Table 4. Forbidden gap of some solids
Material	Eg (eV)
KFeS₂	0.35
KVO₃	3.1
KAg₃Se₂	1.0
KGaSnS₄	2.1
KV₃O₈	1.91
KC₃	0
KLaGeS₄	3.4
KIO₃	4.02
K₂CsSb	1.0
KV₃Sb₅	0